What is the band gap of Pt₅Th? It has none, as it is a metal. Th is a metal, with no band gap. The conduction band of ThO₂ lies approximately 5.75 eV above its valence band. The valence and conduction bands of ThNF are separated by approximately 3.0 eV. ThTeO has a band gap of around 1.45 eV. PdTh₂ is a metal, with no band gap.